Reported measurements

Experiments find that CaMn2Bi2 (P-3m1, by magnetic susceptibility and heat capacity, on a single crystal) has a Néel temperature of 150 K.

Experiment gives InNi2Tm2 (Cmmm, of the Tm moments, by magnetic and heat-capacity measurements, for Tm) a Néel temperature of 5 K.

Experiments find that EuGe3Pd (I4mm, by Mössbauer spectroscopy, on a powder) has a Néel temperature of 12.2 K.

Experiment gives LaFe3B4O12 (R32, by magnetisation and heat capacity, on a polycrystal) a Néel temperature of 22 K.

Experiment gives DyAs (Fm-3m, roughly, from the resistivity's dependence on temperature, on a film) a Néel temperature of 8 K.

Experiments find that TbSi2Ru2 (I4/mmm, of the Tb moments, for Tb) has a Néel temperature of 57 K.

Experiment gives CrSBr (Pmmn, by neutron diffraction, on a single crystal) a Néel temperature of 132.3 K.

Experiment gives YbPdAs (P-62m, by heat capacity and magnetic susceptibility, on a polycrystal) a Néel temperature of 6.6 K.